Going from Sb1.97Cr0.03Te3 to disilver chromate, the band gap rises from 0.17 eV to 1.8 eV. What is the band gap of PtCo? It has none, as it is a metal. The band gap of Co4Sc5Si10 is 0 eV, as it is metallic. TiCo has a band gap of 0 eV. It is a metal. Cobalt monoboride (CoB) is a metallic conductor, and has no band gap.